Laboratory data

composition & method & unit cell \\
\hline
U6Ni (I4/mcm) & experiment & a = 10.383 Å, c = 5.157 Å \\
CsO2 (I4/mmm, powder, 290 K) & experiment & a = 4.459 Å, c = 7.332 Å \\
Fe3PO4O3 (R3m, powder, rhombohedral, hexagonal setting, 100 K) & experiment & a = 7.999 Å, c = 6.852 Å \\
YbSiAg (P-62m) & experiment & a = 6.932 Å, c = 4.118 Å, 19.04 Å³ per atom \\
C6H10B2F2O6 (P21/c, 100 K) & experiment & a = 9.551 Å, b = 28.212 Å, c = 7.652 Å \\
MnS2 (Pa-3) & experiment & a = 6.109 Å, 19.00 Å³ per atom \\
NaCr(GeO3)2 (C2/c, powder, 10 K) & experiment & a = 9.907 Å, b = 8.833 Å, c = 5.454 Å \\
Yb2Pb (Pnma) & experiment & a = 7.478 Å, b = 5.225 Å, c = 9.549 Å, 31.09 Å³ per atom \\
Al0.864Ge0.136Ni (Pm-3m) & experiment & a = 2.889 Å \\
Ti0.963Zr0.037O2 (I41/amd, nanostructure) & experiment & a = 3.789 Å, c = 9.498 Å \\
LaCuTeS (P21/c, 153 K) & experiment & a = 6.495 Å, b = 7.769 Å, c = 7.466 Å \\
YMg (Pm-3m) & experiment & a = 3.81 Å, 27.65 Å³ per atom \\
Mo2P2PbO12 (P21/c) & experiment & 13.53 Å³ per atom \\
SnPd2 (Pnma) & experiment & a = 5.662 Å \\
TiCr2 (Fd-3m) & experiment & a = 6.91 Å \\
LiFeP (P4/nmm, powder, tetragonal Cu2Sb type) & experiment & a = 3.694 Å, c = 6.045 Å \\
Rh2Pd3 (Fm-3m) & experiment & a = 3.856 Å \\
ThN (Fm-3m) & experiment & a = 5.16 Å \\
ThH10N4O17 (Fdd2) & experiment & a = 11.182 Å, b = 22.873 Å, c = 10.573 Å, 10.56 Å³ per atom \\
NaLa0.95Eu0.05MgWO6 (C2/m) & experiment & a = 7.815 Å, b = 7.821 Å, c = 7.896 Å \\
Ti2Cu2.93Ag0.07 (P4/nmm, doped, tetragonal Ti2Cu3) & experiment & a = 3.138 Å, c = 14.064 Å \\
B5H14C4NO11 (P-1, 120 K) & experiment & 9.13 Å³ per atom \\
Li2TeS3 (P21/c, 293 K) & experiment & a = 5.437 Å \\
Mn0.5Sb0.5O2 (P42/mnm) & experiment & a = 4.671 Å, c = 3.06 Å \\
ZnH14C4N2Cl4O (P21/c, 296 K) & experiment & 11.14 Å³ per atom \\
RbClO4 (Pnma) & experiment & a = 9.269 Å, b = 5.814 Å, c = 7.49 Å, 16.82 Å³ per atom \\
C26H18Se2 (P-1, 292.2 K) & experiment & a = 10.598 Å, b = 11.575 Å, c = 9.947 Å \\
HoOF (R-3m, powder) & experiment & a = 3.804 Å, c = 18.935 Å \\
Zr1.6Nb0.4Al0.6Sn0.4C (P63/mmc) & experiment & a = 3.29 Å, c = 14.46 Å \\
YBi2IO4 (P4/mmm) & experiment & a = 3.898 Å, c = 9.552 Å, 18.14 Å³ per atom \\
Na3GdMn3As3O15 (P63/m, 293 K) & experiment & a = 11.091 Å, c = 5.954 Å, 12.68 Å³ per atom \\
AlSbO4 (P42/mnm) & experiment & a = 4.51 Å \\